Some typical values of the band-gap energy are 0.26 eV for MnO2 (β), 3.8 eV for La2Ti2O7, 3.8 eV for TeO2, 1.9 eV for FeOCl, 1.4 eV for Rh2O3 (I), 1.9 eV for ZnFe2O4, 2.99 eV for Pb5(VO4)3Cl, 3.5 eV for Y2Mo4O15, 3.46 eV for ScV0.5P0.5O4 and 1.97 eV for Cu2WO4.